Table 7. Band gap of some solids
Material	$E_g$ (eV)
cesium antimony chloride	3.0
CsLa₂Ti₂NbO₁₀	3.85
caesium auride	2.5
Cs₂HgSn₃Se₈	1.96
cesium fluoride (CsF)	9.9
CsPb₂Cl₅	4.27
Cs1.96K0.04AgBiBr6	1.75
Cs₂TiI₂Br₄	1.38
Cs3Bi1.34Sb0.66Br9	2.49
Cs₂NaYI₆	3.65